ZrGeTe4
Bandgap: 0.5 eV

CoGeY
Bandgap: 0 eV